For NdVO4 (zircon), Eg = 3.72 eV.

NdMo6S8 has a band gap of 0 eV. It is a metal.

NdSF has a 2.6 eV band gap.

For NdNiO3, Eg = 0.2 eV.

Neodymium (Nd) has no band gap: it is a metal.

Consider Nd4(GeS4)3, which has a band gap of approximately 2.62 eV.

For neodymium ditelluride, the band gap is 0.48 eV.

What is the band gap of Nb3Ga? It has none, as it is a metal.

Nb3Ag is a metallic conductor, and has no band gap.

Another example is KTa0.5Nb0.5O3, with a band gap of 3.6 eV.